Forbidden gap
- uranium trialuminide: 0 eV
- SrCo2Al9: 0 eV
- aluminum arsenide: 2.16 eV
- PrV2Al20: 0 eV
- titanium aluminium carbide 312: 0 eV
- beryllium aluminate: 9.0 eV